LiAg₃(RuO₃)₂'s bandgap is around 0.1 eV.

NpIr₂ is a metal, with no bandgap.

NpPt₃ is a metal ($E_g$ = 0 eV).

NpSn₃ has a bandgap of 0 eV. It is a metal.